CeAuAl3 is a metal (Eg = 0 eV).

CeAl3Ni2 has no forbidden gap: it is a metal.

Ce2IrIn8 has no forbidden gap: it is a metal.

CePt2Si2 is metallic, so its forbidden gap is 0 eV.